CeNi₂Ge₂ has a band gap of 0 eV. It is a metal. What is the band gap of FeGe₂? It has none, as it is a metal.